The band gap is 0.9 eV for dicalcium silicide and 3.6 eV for SrSi6N8.